Band gap
- magnesium ditantalate: 4.28 eV
- magnesium silver antimonide (MgAgSb): 0.16 eV
- Mg(ScS2)2: 3.0 eV
- AgMg3: 0 eV
- magnesium heptaboride: 1.9 eV
- MgCu2O3: 1.0 eV